Going from Cu3AsSe4 (I-42m) to CsHfCuSe3, the band gap rises from 0.88 eV to 1.2 eV.

The band gap of TaSSe is 0 eV, as it is metallic.

Another example is MnSe, with a band gap of about 2.5 eV.

Cs2Mo12Se14 is a metal, with no band gap.

Take the band gap of ZnCr2Se4 to be 1.28 eV.